| Compound | Gap (eV) |
|---|---|
| Cr | 0 |
| CuSnCrS₄ | 0.9 |
| CrB₂ | 0 |
| CrSbSe₃ | 0.7 |
| SrCrO₄ | 2.44 |
| Cr₇C₃ | 0 |